Table 5. Band gap of some solids
Material	$E_g$ (eV)
cesium tellurium bromide (Cs₂TeBr₆)	2.2
CsBi₂	0
copper niobate (CuNb₂O₆)	1.9
samarium cuprate	1.2
CsCe₂CuSe₄	1.55
Cu₂ZnGeS₄ (orthorhombic)	2.1